The energy gap in GeS2 amounts to approximately 3.4 eV. Another example is Ba2SrSc2Cu2S2O5, with an energy gap of approximately 3.12 eV. (K3I)SmB12(GaS4)3's energy gap is around 2.35 eV. Going from Gd4GaSbS9 to SrGa2S4, the energy gap rises from 2.41 eV to 4.4 eV. Cu2MgSnS4 is a semiconductor. Its energy gap is approximately 1.6 eV. Going from SnBi2S4 to AgHgAsS3, the energy gap rises from 0.54 eV to 1.9 eV. The accepted value for the energy gap of Pb5Sb8S17 is approximately 1.5 eV. Another example is Cu2GeS2.4Se0.6, with an energy gap of 1.57 eV.